Table 2. Energy gap of some solids
Material	$E_g$ (eV)
C16H22Br6F2N2Sn	2.58
C28H20F4N6	0.81
C10H8	5.0
C4H8N2O3	4.95